| Material | E_g (eV) |
|---|---|
| TbMn₂O₅ | 1.4 |
| LaMnPO | 1.0 |
| Li₃CaMnN₃ | 1.19 |
| Co₂MnGe | 0 |
| lanthanum manganite | 1.1 |
| BaMn₂Sb₂ | 0.41 |